thallium tetrathiophosphate
Band gap: 2.2 eV

Cs₃AuP₂Se₈
Band gap: 2.24 eV

ZnPS₃
Band gap: 3.4 eV

CeFe₄P₁₂
Band gap: 0.13 eV

As0.72P0.28
Band gap: 0.17 eV

Cd₂P₃Cl
Band gap: 1.87 eV

TlDyP₂Se₆
Band gap: 2.03 eV

Al1.04In0.96P2
Band gap: 2.3 eV

cobalt diphosphide
Band gap: 0.34 eV

SmFe₄P₁₂
Band gap: 0 eV